Values from experiment

[experimental] CoFeMnSi (F-43m, powder): unit cell = a = 5.66 Å
[experimental] Cs2RbYF6 (Fm-3m): unit cell = a = 9.625 Å, 22.29 Å³ per atom